BaSrZnWO₆ has a 3.5 eV forbidden gap. For Na₂Te₃Mo₃O₁₆, the forbidden gap is 2.95 eV.